Band gap
- V3Sb: 0 eV
- Li3VO4: 3.87 eV
- BaV2SeO8: 2.13 eV
- V5O9: 0.2 eV
- RbV3Sb5: 0 eV
- Pb2VO2(SeO3)2Cl: 2.41 eV